[experimental] Co2P (P-62m, powder): Co-rich limit of the hexagonal (Fe2P-type) (Co,Ni)2P solid solution at 800 °C, approximate, as mol% Co2P on the Co2P-Ni2P join; with less Ni than this the orthorhombic phase appears: value = 75 mol% Co2P